CsIO2F2
Energy gap: 4.5 eV

tetravanadium heptoxide (V4O7)
Energy gap: 0.15 eV

Ga1.4In0.6O3
Energy gap: 3.98 eV

Sb4Cl2O5
Energy gap: 3.4 eV

GeFe2O4
Energy gap: 2.3 eV

Sr2CdTeO6
Energy gap: 3.8 eV